What is the band gap of copper tantalum sulfide? It is around 2.75 eV.

The band gap is 2.21 eV in Ba2Cd2Cu2S5, against 1.0 eV in LaOBiS2.

Another example is Rb2InP2S7, with a band gap of about 3.23 eV.

SrZnGeS4 is a wide-gap material whose band gap is 3.63 eV.

For DyMo6S8, the band gap is zero.

The band gap in SnS0.83Se1.17 amounts to 1.53 eV.

Take the band gap of ZnS0.5Te0.5 to be approximately 2.36 eV.

It takes about 2.06 eV to lift an electron across the band gap of Cu3PS3Se.

Cu3NbS3.2Se0.8 (Eg = 2.43 eV) is a semiconductor.